Laboratory data

C10HgMn2O10 (P-1) was studied experimentally, and its unit cell equals b = 6.33 Å.
As measured, Sr2Cu(OH)6 (P21/c, powder, monoclinic) is found to have a unit cell of c = 6.146 Å.
As measured, RbCuO2 (Cmcm) is found to have a unit cell of a = 4.78 Å, b = 12.02 Å, c = 5.43 Å, 19.50 Å³ per atom.
HoNiC2 (Amm2) was studied experimentally, and its unit cell equals a = 3.53 Å, b = 4.486 Å, c = 6.014 Å, 11.90 Å³ per atom.
As measured, AlH2PbO2F3 (P-1) is found to have a unit cell of a = 6.27 Å, b = 6.821 Å, c = 5.057 Å.
As measured, SrMg2Sb2 (P-3m1) is found to have a unit cell of a = 4.7 Å, c = 7.83 Å, 29.96 Å³ per atom.
RbTiPO5 (Pna21, 293 K) was studied experimentally, and its unit cell equals a = 12.963 Å, b = 6.503 Å, c = 10.562 Å, 13.91 Å³ per atom.
As measured, FeS (P4/nmm) is found to have a unit cell of c = 5.031 Å.
Mg4Rh7As6 (Im-3m) was studied experimentally, and its unit cell equals a = 8.066 Å.
Ba2CdP2 (Cmc21, 200 K) was studied experimentally, and its unit cell equals c = 7.924 Å.
Cd2B2O5 (P-1) was studied experimentally, and its unit cell equals a = 3.449 Å, b = 6.36 Å, c = 9.95 Å.
CdPdF6 (R-3, powder) was studied experimentally, and its unit cell equals a = 5.08 Å.
CaS (Fm-3m, powder) was studied experimentally, and its unit cell equals a = 5.694 Å.
As measured, CoGeTe (Pbca) is found to have a unit cell of a = 6.193 Å, b = 6.233 Å, c = 11.129 Å.
C4H2N10O7 (Pc, 173 K) was studied experimentally, and its unit cell equals b = 8.2 Å.
La3GaBr3 (Pm-3m) was studied experimentally, and its unit cell equals a = 6.075 Å.